Table 6. Forbidden gap of some solids
Material	$E_g$ (eV)
Li2BaGeS4	3.66
Cu0.11Li0.89GaO2	3.0
LiEuAsS3	2.0
lithium magnesium germanate (Li2MgGeO4)	5.47